Values from experiment

composition & method & value [mole fraction AgI] \\
\hline
AgBr (Fm-3m, 518 K): Solubility limit of iodine in rock-salt AgBr at 518 K: the fraction x in AgBr1-xIx at the bromide-rich boundary of the AgI-AgBr two-phase region & experiment & 0.3 \\